Rh3Bi14 (Fddd, give or take 1, by heat capacity, on single crystals) was studied experimentally, and its Sommerfeld coefficient equals 8 mJ/(mol K²).